Energy gap
- Cd₂NF: 2.48 eV
- LaN₅Si₃: 4.5 eV
- Si₃N₄: 5.05 eV
- Nb₃Al₂N: 0 eV
- BN (hexagonal): 5.96 eV
- CaSiN₂ (orthorhombic): 4.16 eV